| Material | Forbidden gap (eV) |
|---|---|
| TiNi₂Al | 0 |
| YAl₂Si₂ | 0 |
| AgAlS₂ | 3.13 |
| Be₃Al₂Si₆O₁₈ | 8.9 |
| NiAl | 0 |
| YAl₃(BO₃)₄ | 7.5 |
| (Al0.11Ga0.89)2O3 | 4.88 |
| Li₅AlSe₄ | 3.65 |
| Al0.2Ga1.8O3 | 4.79 |
| UAl₂Si₂ | 0 |